Take the forbidden gap of Ag2ZrF2(SeO3)2 to be around 3.12 eV.

Zirconium pentatelluride has a 0.07 eV forbidden gap.

The conduction band of Zr2.86N3.52O0.48 lies 1.75 eV above its valence band.

ZrRuSi is metallic, so its forbidden gap is 0 eV.

For ZrNi2Sn, the forbidden gap is zero.

For Ba3Zr2S7, the forbidden gap is 1.28 eV.

ZrCo2Zn20 is metallic, so its forbidden gap is 0 eV.

Another example is zirconium(IV) selenide (ZrSe2), with a forbidden gap of approximately 1.2 eV.

The forbidden gap of ZrRhSi is 0 eV, as it is metallic.

It takes approximately 3.0 eV to lift an electron across the forbidden gap of BaZr0.84Fe0.16O3.